Reported measurements

[lab-measured] Gd2MgNi2 (P4/mbm): unit cell = a = 7.438 Å, c = 3.753 Å